Table 4. Gap of some solids
Material	$E_g$ (eV)
K10Zn4Ge4S17	3.34
Ge2SeS	1.28